Reported measurements

compound & method & magnetic order \\
\hline
SmRh2Si2 (I4/mmm, tetragonal ThCr2Si2-type) & experiment & antiferromagnetic \\